| Crystal | Band gap (eV) |
|---|---|
| LiInS₂ | 3.57 |
| Li | 0 |